Measured properties

Task: give the experimental result for CeOI (P4/nmm, powder, tetragonal, 19.4 K).
Answer: unit cell a = 4.105 Å, c = 9.1 Å